For FePd3, the energy gap is zero. The energy gap of lithium iron(III) diphosphate (LiFeP2O7) is around 2.58 eV. Elemental iron is a metal ($E_g$ = 0 eV). EuCu3Fe4O12 is a narrow-gap material whose energy gap is approximately 0.12 eV. Iron(II) pyroborate is a wide-gap material. Its energy gap is 3.6 eV. FeGa2.634Al0.366 exhibits an energy gap of 0.4 eV.